The band gap is 4.0 eV for Y3Si5N9O, 2.5 eV for Eu2SiO4, 2.2 eV for Cu2ZnSiSe4 and 0.7 eV for Mn15Si26.